Re24Sc5 is a metal ($E_g$ = 0 eV).

$E_g$(Ba2ScTaO6) = 4.66 eV.

ScPdGe has a band gap of 0 eV. It is a metal.

Lanthanum scandium oxide (LaScO3) possesses a band gap of about 6.0 eV.

RbSc(SeO3)2 has a band gap of around 4.9 eV.

The band gap in Sr2ScO3CuS amounts to around 3.17 eV.

ScAlAu2 has no band gap: it is a metal.

What is the band gap of scandium phosphide (ScP)? It is 1.1 eV.

B12Sc is metallic, so its band gap is 0 eV.

The valence and conduction bands of scandium(III) sulfide are separated by approximately 2.8 eV.